Reported measurements

According to lab measurements, HoRh (Pm-3m) has a unit cell of a = 3.38 Å, 19.3 Å³ per atom.
In the laboratory, NiH16C12S8O2 (P-1, 150 K) shows a unit cell of 12.4 Å³ per atom.
In the laboratory, HfN (Fm-3m, film) shows a unit cell of a = 4.52 Å.
In the laboratory, FeGe (P6/mmm, 293 K) shows a unit cell of a = 5 Å, c = 4.05 Å.
According to lab measurements, TaBO4 (I41/amd) has a unit cell of a = 6.21 Å, c = 5.49 Å, 8.8 Å³ per atom.
In the laboratory, CaGa (Cmcm) shows a unit cell of a = 4.19 Å, b = 11.45 Å, c = 4.38 Å.
According to lab measurements, K3N (P63/mcm) has a unit cell of a = 7.8 Å, c = 7.59 Å, 50.0 Å³ per atom.
In the laboratory, La3Al2I2 (C2/m) shows a unit cell of 32.0 Å³ per atom.
In the laboratory, Cu2H11C5SI2N (P21/c, 115 K) shows a unit cell of 13.8 Å³ per atom.
In the laboratory, Dy3Pt4Ge6 (Pnma, polycrystal) shows a unit cell of a = 25.93 Å, b = 4.31 Å, c = 8.7 Å.
In the laboratory, LiAl(PS3)2 (C2/c) shows a unit cell of a = 6.78 Å, b = 10.37 Å, c = 11.78 Å.
In the laboratory, C6H5HoO8 (P-1, 293 K) shows a unit cell of 10.2 Å³ per atom.
According to lab measurements, Ce0.95La0.05O1.975 (Fm-3m) has a unit cell of a = 5.43 Å.
In the laboratory, CaV2O5 (Pmmn) shows a unit cell of b = 11.35 Å.
In the laboratory, GeP (C2/m, 90 K) shows a unit cell of 20.7 Å³ per atom.
In the laboratory, NiMoO4 (C2/m, powder) shows a unit cell of a = 9.59 Å, b = 8.76 Å, c = 7.66 Å.
In the laboratory, TiFeH1.9 (Cmmm) shows a unit cell of c = 2.83 Å.
According to lab measurements, Ca3.29Y0.71Bi3 (I-43d, cubic anti-Th3P4, 200 K) has a unit cell of a = 9.57 Å.
In the laboratory, C11H9N3 (P-1, 150 K) shows a unit cell of 10.1 Å³ per atom.
According to lab measurements, SrCu2Si2 (I4/mmm) has a unit cell of a = 4.2 Å.
According to lab measurements, ZnH8C12N2O4 (P43212, 198 K) has a unit cell of a = 7.71 Å, c = 20.33 Å, 11.2 Å³ per atom.
According to lab measurements, Cs2TeI6 (Fm-3m, powder, 10 K) has a unit cell of a = 11.59 Å.
According to lab measurements, In0.45Sn0.55Te (Fm-3m) has a unit cell of a = 6.28 Å.
According to lab measurements, TbCrO4 (I41/amd) has a unit cell of a = 7.17 Å, c = 6.28 Å, 13.4 Å³ per atom.